The accepted value for the bandgap of samarium oxide chloride is approximately 4.74 eV. Pr3WO6Cl3 is known to have a bandgap of 3.34 eV. The accepted value for the bandgap of triniobium octachloride is 1.12 eV. $E_g$(Bi12O15Cl6) = 2.54 eV.